Experimental results

[experimental] Sr2TiO4 (I4/mmm, polycrystal): Temperature coefficient of the microwave resonant frequency of Sr2TiO4 ceramic with 7.5% of Sr replaced by Ca, lowered from +140 ppm/degC without Ca (positive means the frequency rises on heating): value = 119 ppm/degC